CoTa2 is a metal, with no band gap.

Cobalt phosphosulfide is a narrow-gap material whose band gap is 0.4 eV.

CeCo2Si2 is metallic, so its band gap is 0 eV.

The band gap of tricobalt boride is 0 eV, as it is metallic.

EuCo2Si2 is metallic, so its band gap is 0 eV.

The band gap of Y3Co is 0 eV, as it is metallic.

For CoHf2, the band gap is zero.

YGa5Co has no band gap: it is a metal.

Dicobalt boride (Co2B) is a metallic conductor, and has no band gap.

The conduction band of cobalt diphosphide lies approximately 0.34 eV above its valence band.